Zn₂PN₃
Band gap: 3.7 eV

YZnAsO
Band gap: 1.9 eV

Cu1.97Zn0.98Ge0.09Si0.93Se4
Band gap: 2.04 eV

Zn0.95Mg0.05O
Band gap: 3.26 eV

La₂TiZnO₆
Band gap: 3.9 eV

SrZn₂P₂
Band gap: 1.7 eV

CsYbZnS₃
Band gap: 2.61 eV

Li₂ZnSnS₄
Band gap: 2.87 eV

ZnMoO₄
Band gap: 3.22 eV

Zn(IO₃)₂
Band gap: 3.9 eV